formula	value (experimental) [Zn fraction x]
HgTe (F-43m): Zn fraction x in Hg1-xZnxTe at which the band gap's temperature coefficient dEg/dT falls to zero; the coefficient is positive in Hg-rich crystals and decreases as Zn replaces Hg. At this x it is zero at higher temperatures only, and about +1e-5 eV/K below 60 K	0.392